LiNb0.94Ta0.06O3 is a wide-gap material whose band gap is around 3.87 eV. NbP is a metallic conductor, and has no band gap. How wide is the band gap in BaNb2O6? It's 3.77 eV. LaNbO4 has a wider band gap (4.35 eV) than GaNb4Se8 (0.12 eV). Tl3NbS4 possesses a band gap of 2.58 eV. Nb3Cl8 is known to have a band gap of approximately 1.12 eV. Nb3Ga is a metal, with no band gap. The band gap of Hg2Nb2O7 (1.8 eV) is narrower than that of NbBr5 (2.0 eV).